What is the bandgap of BaSbPt? It has none, as it is a metal. It takes around 2.24 eV to lift an electron across the bandgap of Ba₂GdInSe₅. Ba₂AlSbS₅ has a bandgap of 2.57 eV. With a bandgap of 3.1 eV, Ba0.6Sr0.4TiO3 is a wide-gap material.